Experiment gives ZnO (P63mc, film, wurtzite) an electron affinity of 4.02 eV.

Experiments find that Zn0.8Mg0.2O (P63mc, film) has an electron affinity of 3.7 eV.

Experiments find that SnS (Pnma, surface, (100) face, orthorhombic (GeS-type, Pnma)) has an electron affinity of 3.78 eV.

Experiment gives CuSbS2 (Pnma, film, chalcostibite) an electron affinity of 3.43 eV.

Experiments find that Si (Fd-3m, (100) face) has an electron affinity of 3.83 eV.

Experiments find that CdS (P63mc) has an electron affinity of 4.66 eV.

Experiment gives KCl (Fm-3m) an electron affinity of 0.6 eV.

Experiments find that LiF (Fm-3m, film, (100) face) has an electron affinity of -2.7 eV.

Experiments find that Sb2Se3 (Pnma, nanostructure) has an electron affinity of 3.9 eV.

Experiment gives ZrSe2 (P-3m1, (001) face) an electron affinity of 5.02 eV.

Experiment gives ZnTe (F-43m) an electron affinity of 3.53 eV.

Experiments find that ZnO (P63mc) has an electron affinity of 4.42 eV.

Experiments find that GaN (P63mc, surface, (0001) face, wurtzite) has an electron affinity of 3.2 eV.

Experiment gives Ne (Fm-3m) an electron affinity of -1.3 eV.

Experiments find that GeS (Pnma) has an electron affinity of 4.11 eV.